Reported measurements

## CoV2O4 (Fd-3m, cubic spinel)
Lab-measured results
magnetic order: ferrimagnetic